Mercury indium sulfide (HgIn₂S₄) has a band gap of around 2.0 eV.

Copper indium ditelluride (CuInTe₂) and LiIn₂CuSe₄ have band gaps of 0.95 and 1.5 eV, respectively.

CeInPt₄ has a band gap of 0 eV. It is a metal.

For In₃GaAs₄, $E_g$ = 0.57 eV.

With a band gap of about 4.64 eV, Ba₂In₂Si₃O₁₀S is a wide-gap material.

The band gap is 1.82 eV in zinc indium selenide, against 1.22 eV in CuIn2Se3.5.

Ga0.917In0.083As0.079Sb0.921 and Ga0.51In0.49P have band gaps of 0.62 and 1.9 eV, respectively.